Laboratory data

[measured] Ni (Fm-3m): Change in the mean ferromagnetic moment per atom of Ni for each at.% of Cr added, linear below 11 at.% Cr from 0.616 muB in pure Ni (negative means the moment falls): value = -0.051 muB per atom per at.% Cr